GaN (P63mc, wurtzite, 303 K) | measured | elastic constant C33 389.9 GPa
Tl (P63/mmc, 300 K) | measured | elastic constant C33 52.8 GPa
CaWO4 (I41/a, 4.2 K) | measured | elastic constant C33 135.6 GPa
Mg (P63/mmc, 300 K) | measured | elastic constant C33 61.35 GPa
CaMg(CO3)2 (R-3) | measured | elastic constant C33 112.8 GPa
NiF2 (P42/mnm, 300 K) | measured | elastic constant C33 220.8 GPa
NbSi2 (P6422) | measured | elastic constant C33 468 GPa
TeO2 (P41212) | measured | elastic constant C33 105.8 GPa